It takes around 3.2 eV to lift an electron across the band gap of Cu2MgSiS4. Copper tungsten sulfide (Cu2WS4) is known to have a band gap of approximately 2.1 eV.